Reported measurements

- LiBH4 (Pnma, at 298 K, by solution calorimetry): formation enthalpy (measured) -190 kJ/mol
- Cs2Mo3O10 (C2/c, powder, monoclinic, 298.15 K): formation enthalpy (measured) -3080 kJ/mol
- KBrF4 (I4/mcm): formation enthalpy (measured) -967 kJ/mol
- AgY (Pm-3m): formation enthalpy (measured) -54 kJ/mol
- CdS (F-43m, give or take 0.022, at 298 K, by oxide melt solution calorimetry): formation enthalpy (measured) -148 kJ/mol
- Co2MnSi (Fm-3m, powder, 298 K): formation enthalpy (measured) -170 kJ/mol
- NbSn0.3333 (Pm-3n, 298 K): formation enthalpy (measured) -22 kJ/mol
- AlH3 (Pnnm, powder): formation enthalpy (measured) -7.1 kJ/mol